Take the gap of Ba₃GeTeS₄ to be 2.5 eV. For Ba₅In₄Te₄S₇, the gap is 2.13 eV. Take the gap of Cd0.99Be0.01Te to be 1.53 eV. Consider CuTeBr, which has a gap of about 1.4 eV. The conduction band of VAl(TeO₄)₂ lies around 2.9 eV above its valence band. K₆CdTe₄ is characterized by a gap of approximately 2.51 eV.